BaIn₂O₄ is characterized by a band gap of 2.8 eV.

With a band gap of about 5.3 eV, BZO is an insulator.

The band gap in Ba₂DySbO₆ amounts to around 4.52 eV.

Ba₅In₄Bi₅ is a metal ($E_g$ = 0 eV).

BaCr₂As₂ is a metal, with no band gap.

Barium metal is a metallic conductor, and has no band gap.